For Cs3(Sb0.43Bi0.57)2Br9, the band gap is 2.11 eV. Bismuth triiodide (BiI3) has a wider band gap (1.7 eV) than BiCuSO (1.07 eV). AgPbBiTe3 exhibits a band gap of 0.28 eV. The accepted value for the band gap of silver bismuth selenide is about 0.6 eV. Consider C24H56BiI9N4, which has a band gap of 1.58 eV. The band gap of MgBi2O6 is around 1.8 eV. BaBiSe3 has a band gap of 0.9 eV. PbBi2Te4 is known to have a band gap of approximately 0.2 eV. Bi2Mo2O9 is a wide-gap material. Its band gap is about 3.1 eV.